## Li2GePbS4 (I-42m)
Experimental results
unit cell: a = 6.52 Å, c = 7.76 Å

## Nd2Zr1.952Ti0.048O7 (Fd-3m, doped, pyrochlore, 6 K)
Experimental results
unit cell: a = 10.65 Å

## KMgV3Cu4O13 (P21/m)
Experimental results
unit cell: 12.1 Å³ per atom

## Sb (R-3m)
Experimental results
unit cell: a = 4.31 Å, c = 11.27 Å

## C6H11SeSi (P-1, 200 K)
Experimental results
unit cell: 11.2 Å³ per atom

## Nb0.25Mo0.75B2 (P6/mmm, AlB2-type hexagonal)
Experimental results
unit cell: a = 3.05 Å

## YbBi2IO4 (P4/mmm)
Experimental results
unit cell: a = 3.88 Å, c = 9.55 Å, 17.9 Å³ per atom

## C3IF2 (P21/c, 180 K)
Experimental results
unit cell: 17.4 Å³ per atom

## Pt0.903Sb0.097 (Fm-3m)
Experimental results
unit cell: a = 3.94 Å

## CaKRu4P4 (P4/mmm, powder, 1144-type tetragonal, 300 K)
Experimental results
unit cell: a = 4.05 Å, c = 10.91 Å

## BaZrN2 (P4/nmm, powder)
Experimental results
unit cell: a = 4.16 Å, c = 8.39 Å

## NaCsCr2O7 (P21/c)
Experimental results
unit cell: a = 12.98 Å, b = 11.58 Å, c = 10.1 Å

## NbCr2 (Fd-3m)
Experimental results
unit cell: a = 6.97 Å, 14.1 Å³ per atom

## MnO2 (Pnma, powder, 298 K)
Experimental results
unit cell: a = 9.27 Å, b = 2.86 Å, c = 4.52 Å

## YbAgGe (P-62m, hexagonal ZrNiAl-type, 300 K)
Experimental results
unit cell: a = 7.05 Å, c = 4.14 Å

## N2H14ZnC6O2I4 (P-1, 293 K)
Experimental results
unit cell: 14.8 Å³ per atom